La5Cu6.33O4S7 is known to have a bandgap of around 2.0 eV. Ga1.4In0.6O3 possesses a bandgap of around 3.98 eV. AlPO4 has a 8.1 eV bandgap. The valence and conduction bands of Mg0.27Zn0.73O are separated by 3.92 eV.